Energy gap
- Ta2Re3: 0 eV
- Re2Sc: 0 eV
- LaRhSi: 0 eV
- LiGa2Rh: 0 eV